Table 7. Band gap of some solids
Material	Eg (eV)
Na2Nb4O11	3.6
Na6ZnSe4	3.0